As measured, YbAl3C3 (Pbca, powder, orthorhombic low-temperature phase, 2 K) is found to have a unit cell of a = 17.119 Å, b = 6.799 Å, c = 5.882 Å.
In0.416Sn0.532Pd3.052 (I4/mmm) was studied experimentally, and its unit cell equals a = 4.092 Å, c = 7.487 Å.
Ni0.2Mn0.8Al (Pm-3m) was studied experimentally, and its unit cell equals a = 2.966 Å.
As measured, Li2MgSn3S8 (Fd-3m, spinel, Mg/Sn disordered on octahedral site, 293 K) is found to have a unit cell of a = 10.572 Å.
Zr0.8692Sc0.1308O1.9346 (P42/nmc, nanostructure) was studied experimentally, and its unit cell equals c = 5.114 Å.
As measured, Nd0.8Gd0.2AlO3 (Pnma, 295 K) is found to have a unit cell of a = 5.291 Å.
Li2MgSiO4 (P21/c) was studied experimentally, and its unit cell equals 10.51 Å³ per atom.
LaY (R-3m, 9-layer polytype) was studied experimentally, and its unit cell equals a = 3.706 Å, c = 26.595 Å.
As measured, K5CeFe2N12O24 (Pn-3) is found to have a unit cell of a = 10.38 Å, 12.71 Å³ per atom.
MnTe (Fm-3m) was studied experimentally, and its unit cell equals a = 5.98 Å, 26.73 Å³ per atom.
C3H5O3N (P21/c, 105 K) was studied experimentally, and its unit cell equals 9.04 Å³ per atom.
Sm2Si3Ni (P6/mmm) was studied experimentally, and its unit cell equals a = 4.002 Å, c = 4.16 Å.
As measured, C3H7O3N2 (P21/c, 100 K) is found to have a unit cell of 9.17 Å³ per atom.
As measured, Gd5Si4 (Pnma, 298 K) is found to have a unit cell of a = 7.482 Å, b = 14.738 Å, c = 7.746 Å, 23.73 Å³ per atom.
NdSn4Rh2 (Pnma) was studied experimentally, and its unit cell equals a = 18.535 Å, b = 4.463 Å, c = 7.299 Å, 21.56 Å³ per atom.
Ti5Ge3 (P63/mcm, polycrystal) was studied experimentally, and its unit cell equals a = 7.556 Å, c = 5.223 Å.